CuFeO2
Forbidden gap: 1.5 eV

ScCuS2
Forbidden gap: 2.05 eV

CuLa3GeSe7
Forbidden gap: 2.0 eV

Sr2GaO3CuSe
Forbidden gap: 1.86 eV